Y3Ru4Ge13 has a band gap of 0 eV. It is a metal.

YTaO4 has a band gap of about 5.1 eV.

The band gap in LiYF4 amounts to approximately 10.3 eV.

For Al2Y, the band gap is zero.